Ba2CdTeO6 is characterized by a band gap of 3.3 eV.

With a band gap of approximately 2.28 eV, CdIn2S4 is a semiconductor.

CdP2 is a semiconductor with a band gap of around 2.02 eV.

Take the band gap of Cd4GeSe6 to be 1.77 eV.

The conduction band of Cd0.9766Zn0.0234Te lies 1.51 eV above its valence band.

CaGe3 is a metal (E_g = 0 eV).